| Material | Band gap (eV) |
|---|---|
| Mn₂Au | 0 |
| CuAuSe₄ | 0.52 |
| Ag₃AuSe₂ | 0.9 |
| ScAu | 0 |
| AuTeI | 0.9 |
| La₃Sb₄Au₃ | 0.15 |